Values from experiment

[measured] U(CuGe)2 (I4/mmm, polycrystal): Composition at which the ferromagnetic Curie temperature of UCu2Si(2-x)Ge(x) peaks: x = 1.6, i.e. 20% of the Ge of UCu2Ge2 replaced by Si. Tc first rises above that of UCu2Ge2 with Si content, then falls toward UCu2Si2: value = 1.6 Ge content x in UCu2Si(2-x)Ge(x)